Table 3. Band gap of some solids
Material	Eg (eV)
Bi1.5Sb0.5YO4Cl	2.1
BiLi	0
Bi2Ti4O11	3.24
Na3BiO4	2.61